| Crystal | Bandgap (eV) |
|---|---|
| CuH3C4IN | 2.28 |
| CsTaN2 | 2.2 |
| TaON (P21/c) | 2.4 |
| Ca5As2(NH)2 | 2.01 |
| Zn3WN4 | 4.0 |
| hafnium(III) nitride (HfN) | 0 |
| uranium(III) nitride | 0 |
| trisilicon tetranitride (Si3N4) | 5.05 |
| Zr3N4 (I-43d) | 1.6 |
| indium nitride | 0.7 |